Laboratory data

compound, source, bulk modulus [GPa]
ZrCoSb (F-43m), experimental, 135
"CaMn2Bi2 (P-3m1, trigonal La2O3-type, 296 K)", experimental, 38.6
"MoN (P63mc, powder, hexagonal delta)", experimental, 335
"CrN (Fm-3m, powder, 300 K)", experimental, 257
TiB2 (P6/mmm), experimental, 247.5
"Zn2GeO4 (R-3, powder, 295 K)", experimental, 117.8
"AuI (P42/ncm, powder, 295 K)", experimental, 18.1
Cr2SiO4 (Fddd), experimental, 93.7
"USiO4 (I41/amd, powder)", experimental, 181
"FeOCl (Pmmn, FeOCl type, 6 K)", experimental, 45
"Yb2Sn2O7 (Fd-3m, powder)", experimental, 192.2
SrCO3 (Pnma), experimental, 64